Consider Bi2Te2S, which has a band gap of approximately 0.22 eV. Cs2BiAgBr6 is characterized by a band gap of 2.19 eV. With a band gap of 2.61 eV, TmV2BiO8 is a semiconductor. With a band gap of 3.02 eV, Bi4B2O9 is a wide-gap material.